Co3Sn2S2 is metallic, so its band gap is 0 eV.

The band gap is 2.9 eV in tritin tetroxide (Sn3O4), against 2.26 eV in CsSnCl1.5Br1.5.

The valence and conduction bands of copper zinc tin selenide are separated by 1.0 eV.

For Si0.096Ge0.882Sn0.022, Eg = 0.74 eV.

The valence and conduction bands of Cu2Tl2SnS4 are separated by 1.4 eV.

Sn4Se3S has a 0.94 eV band gap.

Cs2Sn0.25Ti0.75Br6 is characterized by a band gap of approximately 1.81 eV.

Li2CoSn3S8 is a semiconductor whose band gap is 1.36 eV.

In3Sn has a band gap of 0 eV. It is a metal.